composition & method & unit cell \\
\hline
CdF2 (Fm-3m, 300 K) & experiment & a = 5.393 Å \\
Ca5(PO4)3OH (P63/m, powder, hexagonal apatite) & experiment & a = 9.44 Å, c = 6.86 Å \\
Mn7SiO12 (I41/acd) & experiment & a = 9.426 Å, c = 18.696 Å, 10.38 Å³ per atom \\
NpB2 (P6/mmm) & experiment & a = 3.165 Å, c = 3.975 Å, 11.49 Å³ per atom \\
YInAgPd (Fm-3m) & experiment & a = 6.79 Å \\
C6H10N2Br2 (P-1) & experiment & a = 4.52 Å, b = 6.13 Å, c = 8.88 Å \\
LaAgSb2 (P4/nmm, powder, tetragonal ZrCuSi2-type) & experiment & a = 4.391 Å, c = 10.848 Å \\
B6O (R-3m) & experiment & a = 5.386 Å, c = 12.319 Å, 7.37 Å³ per atom \\
KCuSe (P63/mmc) & experiment & a = 4.18 Å \\
MgS (Fm-3m, powder) & experiment & a = 5.203 Å \\
MgAs4 (P41212) & experiment & a = 5.385 Å, c = 15.798 Å, 22.91 Å³ per atom \\
LaTeCl (P4/nmm) & experiment & a = 4.517 Å, c = 8.274 Å \\
Ti0.32Al0.63W0.05N (Fm-3m, NaCl structure (cubic)) & experiment & a = 4.173 Å \\
Ce3TaCl3O6 (P63/m) & experiment & a = 9.317 Å, c = 5.356 Å, 15.49 Å³ per atom \\
Pb0.94Cd0.06Te (Fm-3m) & experiment & a = 6.418 Å \\
CuH9C4SCl (P21/c, 250 K) & experiment & 9.82 Å³ per atom \\
Fe2CuS3 (Pnma) & experiment & a = 6.226 Å, b = 11.102 Å, c = 6.455 Å, 18.59 Å³ per atom \\
Na2CoNiO4 (R-3m) & experiment & a = 2.919 Å, c = 15.644 Å \\
Al3P3H10C7NO12F (P-1, 150 K) & experiment & 10.44 Å³ per atom \\
C6H6O4N2S (P21/c, 294 K) & experiment & 10.91 Å³ per atom \\
YbAlB4 (Pbam, 298 K) & experiment & a = 5.922 Å, b = 11.473 Å, c = 3.506 Å, 9.93 Å³ per atom \\
C8H9ClN2 (P-1, 295 K) & experiment & 10.34 Å³ per atom \\
KCr5S8 (C2/m) & experiment & a = 17.798 Å, b = 3.447 Å, c = 8.598 Å \\
La6Mo8O33 (P21) & experiment & 14.46 Å³ per atom \\